ErCrO3 is a wide-gap material. Its bandgap is 3.28 eV. What is the bandgap of Ti0.95Sb0.05O2? It is 3.1 eV. K0.5Bi0.5TiO3's bandgap is about 3.01 eV. Take the bandgap of Ga2O3 (β) to be around 4.85 eV. Pr2Ru2O7 possesses a bandgap of 0.25 eV. Ca3Mn2O7 is a semiconductor whose bandgap is 1.29 eV.